Reported measurements

formula, source, value [GPa per GPa]
"ScAlO3 (Pnma, powder): Pressure derivative of the shear modulus, dG/dP, of ScAlO3 perovskite under hydrostatic compression (not biaxial strain) up to 3 GPa at room temperature; positive means stiffening with pressure", experimental, 1.9